CuLa3GeSe7 is known to have a bandgap of 2.0 eV.

Take the bandgap of Zn0.92Cd0.08Se to be around 2.61 eV.

The conduction band of BGSe (BaGa4Se7) lies around 2.64 eV above its valence band.

NaZrCuSe3 has a bandgap of 1.0 eV.

Ga0.85In0.15Se has a bandgap of 1.89 eV.

The bandgap of PbMo6Se8 is 0 eV, as it is metallic.